Experimental results

| compound | value [%], measured |
|---|---|
| GeTe (R3m): Softening of the mainly shear elastic constants of rhombohedral (R3m) GeTe relative to the cubic rocksalt phase extrapolated from high temperature, nearly constant value well below the 625 K transition (approximate; positive means the rhombohedral phase is softer) | 30 |
| SiC (F-43m, powder): Decrease in volume when SiC changes from zinc blende (a = 4.06 A) to rocksalt (a = 3.831 A) at 62 GPa, as a percentage of the zinc blende volume at that pressure; positive means rocksalt is denser | 16.5 |
| CuPd (Pm-3m): Lattice expansion of bcc-based (B2) Pd-Cu on adding 3.9 at% Ag (overall composition Pd45.1Cu51Ag3.9, an alloy that also forms some fcc phase on heating), relative to the Ag-free binary alloy; positive means a larger lattice | 0.35 |
| Pt (Fm-3m, film): Relative change of the cubic lattice constant when 20 at.% of Pt is replaced by Au, against a pure Pt film; positive means expansion | 0.82 |
| Au (Fm-3m, (110) face): Change of the spacing between the top two atomic layers of the clean, reconstructed Au(110) surface, as a percentage of the bulk (110) layer spacing (negative is a contraction; uncertainty 3.5 percentage points) | -20.1 |
| Mg (P63/mmc, surface, (0001) face, hcp): expansion of first interlayer distance relative to bulk spacing | 1.7 |
| Si (Fd-3m, 298 K): rise in thermal conductivity of enriched 28Si over natural Si at 298 K | 8 |
| Si2Ni (Fm-3m, film): Out-of-plane contraction of the (111) interplanar spacing of NiSi2 under the tensile biaxial (111) strain imposed by epitaxy on Si(111) (nominal lattice mismatch about +0.46%); a positive value means the spacing shrinks | 0.4 |
| Hf (P63/mmc, 295 K): Approximate drop in the frequency of the E2g Raman phonon of hcp Hf (85 cm-1 at zero pressure) on compression to 50 GPa at room temperature, with no pressure medium (positive: softening; the mode first rises slightly up to 10-15 GPa) | 17 |
| C24H12 (P21/c): Decrease in the stacking-axis lattice constant b of beta-coronene on compression from 1.0 to 19.5 GPa, relative to its value at 1.0 GPa (positive means shorter) | 16.3 |
| NaF (Fm-3m, 295 K): Approximate relative volume change of NaF across the pressure-induced rock-salt (B1) to CsCl-type (B2) transition near 23 GPa at room temperature, (V_B2 - V_B1)/V_B1 (negative: contraction) | -10.4 |
| MgO (Fm-3m, (100) face): Relaxation of the clean MgO (001) surface: change of the mean first interlayer spacing as a percentage of the bulk spacing (negative is inward), uncertainty 1.0 | -1 |
| Pt (Fm-3m, film): Relative change of the cubic lattice constant when 5 at.% of Pt is replaced by Au, against a pure Pt film; positive means expansion | 0.25 |
| YTaO4 (C2/c, powder, C2/c setting): Size (unsigned) of the relative change in a of the authors' I2/a cell (not the C2/c setting) on replacing all Ta by Nb, from YTaO4 to YNbO4; the change is nearly linear in Nb content | 0.344 |
| SnSe (Fm-3m, surface, (111) face, rock-salt): change of d34 relative to bulk layer spacing, Sn-terminated, best fit to LEED I-V | -4.1 |
| GaN (P63mc): Fraction of trace Be atoms on substitutional Ga sites in p-type GaN when implanted at 800 degC (the rest are interstitial; error 10-15%) | 97 |
| CrO2 (P42/mnm): Upper limit (a bound, not a value) on the fall in saturation moment on adding 2 mol% V, relative to undoped CrO2 | 4 |
| Si (Fd-3m): Share of the one unpaired electron of dilute, neutral off-centre substitutional N in silicon that sits on the N atom itself | 7 |
| BaZnAsF (P4/nmm, powder): Decrease of the in-plane lattice constant a from ambient pressure to 17.5 GPa of all-round (not uniaxial) pressure at room temperature, in percent; positive means contraction | 6.1 |
| CrSBr (Pmmn, film, 4 K): Loss of ordered moment at each of the two outer surfaces of a CrSBr sheet, as a percentage of one interior layer's moment (positive means a smaller moment; uncertainty 4 points). It is epsilon in a fit of the measured magnetization per layer of 1- to 5-layer sheets to M0 (N - 2 epsilon)/N, so the moment per layer falls as the number of layers N falls | 11 |
| Cr3Te4 (C2/m, powder): Approximate decrease of the unit-cell volume between ambient pressure and 30 GPa, with the C2/m structure retained; positive means it shrinks. Quasi-hydrostatic compression, not biaxial strain | 29 |
| Al2O3 (R-3c): Approximate amount by which the Lu-O distance of six-coordinated Lu3+ exceeds the Al-O distance of undoped Al2O3, in alumina with 0.1 mol% LuO1.5 where Lu is segregated to grain boundaries rather than on bulk Al sites; positive means longer | 19 |
| Cu2SnHgTe4 (I-42m, polycrystal): Approximate fall in lattice thermal conductivity when half of the Te is replaced by Se (Cu2HgSnSe2Te2), relative to the end members Cu2HgSnTe4 and Cu2HgSnSe4; positive means lower in the alloy. The lattice part is derived from measurements on hot-pressed samples; the abstract gives no temperature | 20 |
| Y(MnSn)6 (P6/mmm, powder, 295 K): Ge occupancy of the 2c Sn site (1/3, 2/3, 0), in the Y-Sn layer, when about one third of the Sn in YMn6Sn6 is replaced by Ge (nominal YMn6Sn4Ge2); the 2d and 2e sites were taken as pure Sn | 93 |
| Tl (P63/mmc, powder, 450 K): Relative volume change of Tl on going from hcp to bcc at the pressure-driven transition at 450 K (negative: bcc is denser) | -0.3 |
| BN (P63/mmc, powder): Reduction of the in-plane lattice constant a of hexagonal BN between 0 and about 10 GPa of hydrostatic pressure at room temperature, as a percentage of its ambient value; positive means contraction | 0.7 |
| Ag (Fm-3m): Approximate size of the difference between the Mn-Ag nearest-neighbour distance in quenched Ag-Mn solid solutions (each of five alloys, 6-24 at.% Mn) and the Ag-Ag distance in pure silver at the same temperature; magnitude only, the sign is not stated in the abstract | 2 |
| Cr2FeS4 (Fd-3m): Approximate volume reduction of FeCr2S4 at the first-order transition from cubic spinel to the monoclinic Cr3S4-type phase at 7-10 GPa on compression, additional to the 1% isostructural drop (positive means the volume shrinks) | 12 |
| Si (Cmcm, powder): Amount by which the zero-pressure bulk modulus of Cmcm silicon (open-framework Si24, 91 GPa) lies below that of diamond-cubic silicon (97.9 GPa); approximate, and positive means the diamond phase is stiffer | 7 |
| HgTe (F-43m, powder): Volume decrease of HgTe at the cinnabar-to-rocksalt step near 8 GPa (positive means shrinkage), the second step from zinc blende to rocksalt; the first step, zinc blende to cinnabar near 1.5 GPa, shrinks it by 11 ± 2 % | 3 |
| SiB3 (Imma, 100 K): Change in the site-averaged Si1-Si1 bond across the Si4 rhombus (2.3952 to 2.4181 Å) when Ge replaces 19.4% of the Si atoms (not B) in β-SiB3; positive is longer | 0.96 |
| SbSeI (Pnma, powder): Approximate increase in unit-cell volume across the Sb1-xBixSeI series from x = 0 to x = 1 (Bi replacing all Sb, not Se); positive means expansion, with b and c growing linearly in x and a nearly constant | 3.4 |